For Ba4Ga4SnSe12, E_g = 2.16 eV. Li0.9Zn0.1Ge1.9Ga0.1N3 (E_g = 3.72 eV) is a wide-gap material. Ga4Fe3 has a bandgap of 0 eV. It is a metal. Take the bandgap of Ga0.4In1.6Se3 to be around 2.04 eV. Gd3Ga3Al2O12 has a wider bandgap (5.96 eV) than GaInO3 (3.3 eV).